Table 9. Band gap of some solids
Material	$E_g$ (eV)
Cd2Hg2Br2S2	2.41
Pb7S2Br10	2.0
CuTe2Br	1.2
CsCuBr3	1.8